Experiment gives CaF2 (Fm-3m, 300 K) a thermal conductivity of 9.76 W/(m K).
Experiments find that Pb0.6Sn0.4Te0.6Se0.4 (Fm-3m, subtracted, 295 K) has a thermal conductivity of 0.46 W/(m K).